Some typical values of the band gap are 1.65 eV for CuBiS2, 0 eV for holmium bismuthide, 3.24 eV for bismuth tetratitanate (Bi2Ti4O11), 1.3 eV for bismuth trisulfide (Bi2S3), 2.81 eV for Bi2InTaO7 and 1.8 eV for ZnBi2O6.